Some typical values of the bandgap are 4.03 eV for Cs2SnCl4.86Br1.14 and 0.37 eV for triniobium octabromide.